Hf₃Ge is metallic, so its bandgap is 0 eV.

Cs₂MgGe₃Se₈ has a bandgap of 2.04 eV.

Tl₄GeS₄ possesses a bandgap of 2.1 eV.

Ge₈Sb₂Te₁₁ is a semiconductor. Its bandgap is 0.58 eV.

Sr(ZnGe)₂ has no bandgap: it is a metal.

For K₄GeSe₄, E_g = 2.46 eV.